formula & method & value [degrees] \\
\hline
SrTiO3 (Pm-3m, film): Mean out-of-phase octahedral tilt angle in the TiO2 planes of a (001) (SrTiO3)4/(CaTiO3)4 superlattice, about which the tilt varies sinusoidally through the layers (bulk SrTiO3 is untilted; measurement error about 2 degrees) & experiment & 6.34 \\